For Hg₃Te₂Cl₂, the bandgap is approximately 2.63 eV. Hg₄BiS₂Cl₅ is a semiconductor with a bandgap of 2.52 eV.